| Crystal | Band gap (eV) |
|---|---|
| KYbSiS₄ | 2.34 |
| GePtYb | 0 |
| Yb₂Ni₁₂P₇ | 0 |
| LaYbS₃ | 1.6 |
| YbTe | 1.8 |
| ZnBi₂O₆ | 1.8 |